Q: What longitudinal speed of sound has been measured for SnGa6Te10 (P3121, polycrystal, 97% dense, 298 K)?
A: 2.73 km/s.

Task: give the experimental result for CaGa6Te10 (R32, ceramic, 95% dense, filled beta-Mn type, CaGa6Te10 type, 298 K).
Answer: longitudinal speed of sound 2.749 km/s

Task: give the experimental result for BaSi2 (Pnma).
Answer: longitudinal speed of sound 4.1 km/s

Task: give the experimental result for Cu2FeHf3S8 (Fd-3m, ceramic, 95% dense, thiospinel, 298 K).
Answer: longitudinal speed of sound 4.237 km/s

Task: give the experimental result for Ti3SiC2 (P63/mmc, polycrystal).
Answer: longitudinal speed of sound 9.185 km/s

Task: give the experimental result for Tm (P63/mmc).
Answer: longitudinal speed of sound 3.02 km/s

Task: give the experimental result for KCl (Fm-3m, from the elastic moduli and density).
Answer: longitudinal speed of sound 3.93 km/s

Q: What longitudinal speed of sound has been measured for Si3N3.71O0.22 (Fd-3m)?
A: 12.55 km/s.

Q: What longitudinal speed of sound has been measured for ZrFe2 (Fd-3m, on a polycrystal)?
A: 5.67 km/s.

Task: give the experimental result for ZrMoFe (P63/mmc, 99.2% dense).
Answer: longitudinal speed of sound 5.337 km/s

Q: What longitudinal speed of sound has been measured for Mg2SiO4 (Imma)?
A: 9.65 km/s.

Q: What longitudinal speed of sound has been measured for Fe (Im-3m, 298 K)?
A: 6.064 km/s.

Task: give the experimental result for Fe3C (Pnma, polycrystal, 98% dense, 295 K).
Answer: longitudinal speed of sound 5.87 km/s

Q: What longitudinal speed of sound has been measured for SiC1.017B0.015 (P63mc, 6-layer polytype, 98% dense, 293 K)?
A: 11.82 km/s.

Q: What longitudinal speed of sound has been measured for MgSiN2 (Pna21, polycrystal)?
A: 10.33 km/s.

Task: give the experimental result for TiSi2 (Fddd, at room temperature, from the elastic constants, on a single crystal).
Answer: longitudinal speed of sound 8.63 km/s

Q: What longitudinal speed of sound has been measured for ZnSnSb2 (I-42d, corrected for porosity, at room temperature, by ultrasonic pulse echo, on a sintered polycrystal of 85% density)?
A: 4.03 km/s.

Task: give the experimental result for CuCdInSe3 (F-43m, 295 K).
Answer: longitudinal speed of sound 3.966 km/s

Q: What longitudinal speed of sound has been measured for Pt (Fm-3m, polycrystal)?
A: 4.08 km/s.

Task: give the experimental result for Ag2S0.95Se0.05 (P21/c).
Answer: longitudinal speed of sound 2.93 km/s

Q: What longitudinal speed of sound has been measured for Ti3SiC2 (P63/mmc, polycrystal)?
A: 9.14 km/s.